Band-gap energy
- CuTe2Cl: 1.2 eV
- Cs4PbCl6: 4.37 eV
- Hg3Se2Cl2: 3.2 eV
- CsPbBr1.2Cl1.8: 2.65 eV